Zn0.94Fe0.06O (P63mc, wurtzite) by measurement -> unit cell a = 3.255 Å, c = 5.207 Å
H10PtC6Br2N2 (P21/c, 190 K) by measurement -> unit cell 12.18 Å³ per atom